Table 2. Band gap of some solids
Material	$E_g$ (eV)
K2SiF6	9.6
GdSF	2.53
Ba2InO3F	4.28
LiCaAlF6	12.65
PrSF	2.6
NH4Be2BO3F2	8.12